Table 4. Band gap of some solids
Material	E_g (eV)
dysprosium(III) oxide (Dy2O3)	5.0
holmium manganite	1.35
yttrium iridate	0.4
LiTa3(Bi2O7)2	3.5
Ti0.95Sb0.05O2	3.1
La2Co2Se2O3	1.4
Li2La2Ti3O10	3.64
Bi7O5F11	4.05
Sb2PbO6	3.54
lanthanum oxide iodide (LaOI)	4.82